Band gap
- La2O3: 6.0 eV
- LaMg2: 0 eV
- LaNiSi: 0 eV
- La2Ni2In: 0 eV
- BaLa2Ti3O10: 3.33 eV
- Al2La: 0 eV
- LaI3: 3.3 eV
- KCuLa2S6: 2.4 eV
- La2MoO6: 3.65 eV
- La3Pd5Si: 0 eV